For Pb19As26S58, E_g = 1.59 eV. La4As3 is a metal (E_g = 0 eV). With a band gap of 1.8 eV, Cs3BAs2 is a semiconductor. What is the band gap of RbSnAsS5? It is 2.07 eV.